Some typical values of the band gap are 3.1 eV for Ba0.6Sr0.4TiO3, 3.04 eV for NaBi3O4Cl2, 1.2 eV for LiMn2O4, 3.4 eV for PbHfO3, 4.0 eV for Ta2O5 and 0 eV for B2LuOs.